Reported measurements

formula & method & unit cell \\
\hline
FeSe (P4/nmm, powder, tetragonal PbO/PbFCl type) & experiment & a = 3.771 Å, c = 5.523 Å \\
Ba2Cd2As3 (C2/m, 170 K) & experiment & a = 17.188 Å, b = 4.547 Å, c = 12.725 Å \\